HoFe0.5Cr0.5O3 has a bandgap of about 1.94 eV. CrSiTe₃ is a narrow-gap material whose bandgap is 0.4 eV. HgCr₂Se₄ is a semiconductor whose bandgap is around 0.84 eV. NiCr₂O₄ is characterized by a bandgap of about 1.8 eV. Ag₂CrO₄ is characterized by a bandgap of 1.8 eV. Cr₅Si₃ is metallic, so its bandgap is 0 eV. For Cr₅Ru₃, the bandgap is zero. What is the bandgap of Ti₂Co? It has none, as it is a metal. CoNi₂S₄ is metallic, so its bandgap is 0 eV. The conduction band of Li₂CoSnS₄ lies about 2.42 eV above its valence band.